Some typical values of the band gap are 3.51 eV for RbPb₂Br₅, 2.41 eV for Pb₂VO₂(SeO₃)₂Cl, 2.32 eV for plumbous iodide (PbI₂) and 2.35 eV for Tl₄PbI₆.